Zn0.07Cd0.93S has a band gap of 2.5 eV.

CdAl2S4 is a wide-gap material. Its band gap is approximately 4.2 eV.

Another example is InS, with a band gap of approximately 1.9 eV.

Ru2Si3 (orthorhombic) is a semiconductor. Its band gap is around 1.08 eV.

The band gap of RuS2 is about 1.3 eV.

Ru2Th is a metallic conductor, and has no band gap.

Ru is metallic, so its band gap is 0 eV.

Consider RuS1.96, which has a band gap of around 1.38 eV.

The band gap of LuRuB2 is 0 eV, as it is metallic.

Mo0.5Ru0.5 has no band gap: it is a metal.